{"formula": "Fe3Si (Fm-3m): Ordered moment of one Fe atom on the A site (8c, four Fe and four Si nearest neighbours) in ferromagnetic D03 Fe3Si, parallel to the net magnetization", "source": "experimental", "value [muB]": 1.2}